Cu2Ga2.4ZnS5.6 (Eg = 2.3 eV) is a semiconductor. The band gap of copper diselenide is 0 eV, as it is metallic. The band gap of Cu3NbS3.2Se0.8 is approximately 2.43 eV. The band gap in copper niobate amounts to around 1.9 eV. The conduction band of CuIn3Se5 lies about 1.21 eV above its valence band. The band gap of Cu2BaGeSe4 is about 1.88 eV.